Band gap
- Co(SbO3)2: 1.82 eV
- CsLi0.2W1.8O6: 3.5 eV
- (Al0.11Ga0.89)2O3: 4.88 eV
- Sc(IO3)3: 4.52 eV
- YVO3: 1.7 eV
- SrGa2O4: 4.7 eV
- RbAu(IO3)4: 2.5 eV
- BeAl2O4: 9.0 eV
- Bi2BrIO2: 1.86 eV
- PdRhO2: 0 eV